NaV2O5 is a semiconductor whose band gap is 0.9 eV. With a band gap of about 2.43 eV, Sr2GaO3CuS is a semiconductor.